For LaVO3, Eg = 1.1 eV.

The valence and conduction bands of BaTa2V2O11 are separated by 2.36 eV.

IrV2 is metallic, so its band gap is 0 eV.

V11Ge8 is metallic, so its band gap is 0 eV.